CsYbZnS3
Band gap: 2.61 eV

ytterbium trialuminide (YbAl3)
Band gap: 0 eV

YbAgGe
Band gap: 0 eV

NaYbSe2
Band gap: 1.9 eV